Table 3. Forbidden gap of some solids
Material	$E_g$ (eV)
CuGaS2	2.43
CsGaS3	2.78
Zn0.5Mg0.5Ga2O4	4.75
Ga2.25As0.75Se2.25	1.7
GaN	3.4
CdGa2O4	3.5